[measured] Ta0.53Nb0.47VO5 (Pnma): unit cell = a = 11.89 Å, b = 5.53 Å, c = 6.95 Å
[measured] LiInI4 (P21/c): unit cell = 40.0 Å³ per atom
[measured] LiZnGe (P-6m2): unit cell = a = 4.28 Å, c = 9.37 Å, 16.5 Å³ per atom
[measured] Li4UO5 (I4/m, powder, 298 K): unit cell = a = 6.72 Å, c = 4.45 Å
[measured] Sm4Co2In0.973Ge4 (C2/m, 173 K): unit cell = a = 15.63 Å, b = 4.27 Å, c = 7.11 Å
[measured] NdCrO3 (Pm-3m): unit cell = a = 3.89 Å, 11.8 Å³ per atom
[measured] TlCoCl3 (P63/mmc, powder): unit cell = a = 6.91 Å, c = 5.98 Å
[measured] KCdP3H8O13 (P-1, 294 K): unit cell = 11.2 Å³ per atom
[measured] C4H5N (P21/c, 295 K): unit cell = 9.3 Å³ per atom
[measured] In1.036Pd2.236Cu0.728 (I4/mmm): unit cell = a = 4.11 Å, c = 7.19 Å
[measured] Cd0.77Sr0.23F2 (Fm-3m): unit cell = a = 5.49 Å
[measured] TeI (P-1): unit cell = 38.4 Å³ per atom